Mo6Te8 is a metallic conductor, and has no band gap. Consider Pb0.85Sn0.15Te, which has a band gap of 0.11 eV. Sb1.97Cr0.03Te3's band gap is around 0.17 eV. E_g(silver gallium telluride) = 1.32 eV. It takes 0.7 eV to lift an electron across the band gap of bismuth tellurochloride (BiTeCl). For silver telluride, the band gap is 0.06 eV.